{"formula": "AlPO4 (P3221, powder): Pressure above which berlinite (alpha-AlPO4) transforms on compression to a crystalline Cmcm phase", "source": "measured", "value [GPa]": 13}
{"formula": "LaTe (Fm-3m): Volume response of rock-salt LaTe to hydrostatic pressure, as the bulk modulus B = -V dP/dV (positive: the cell shrinks as pressure rises); experimental value quoted from Jayaraman et al. 1982, uncertainty 2 GPa", "source": "measured", "value [GPa]": 60.6}
{"formula": "Cu12Sb4S13 (I-43m, powder, low-temperature insulating phase to metallic phase): nonmagnetic insulator to metal ground state, approximate", "source": "measured", "value [GPa]": 1}
{"formula": "CaCuO2 (P4/mmm, 295 K): Pressure at which the room-temperature electrical resistance of infinite-layer CaCuO2 begins an abrupt drop on compression (lower end of the 3-6 GPa range of the drop; size of the drop not given; the authors ascribe it to an isostructural transition)", "source": "measured", "value [GPa]": 3}